Ru (P63/mmc, powder): Pressure derivative of the isothermal bulk modulus, dK/dP at zero pressure, of hcp Ru at room temperature, from a third-order Birch-Murnaghan fit to volumes measured up to about 150 GPa (K0 = 323 GPa); positive means stiffening under compression by measurement -> value 4.15 dimensionless
Pd (Fm-3m): Nearest-neighbour Warren-Cowley short-range order parameter of fcc Pd with 51% of the Pd atoms replaced by Pt, annealed at 873 K (0 is a random alloy; negative means unlike Pd-Pt neighbours are preferred, an ordering tendency) by measurement -> value -0.1 dimensionless